With a bandgap of approximately 2.75 eV, Cd4SiS6 is a semiconductor.

For Cu2SrGeS4, the bandgap is 2.8 eV.

Gd2SO2's bandgap is about 4.6 eV.

RhAsS's bandgap is 1.2 eV.